| Crystal | Eg (eV) |
|---|---|
| KBiP2S6 | 2.3 |
| K2Cr3As3 | 0 |
| KC8 | 0 |
| K2SrTa2O7 | 3.8 |
| Na0.3K0.7Ag2PS4 | 2.89 |
| KCeSiS4 | 2.68 |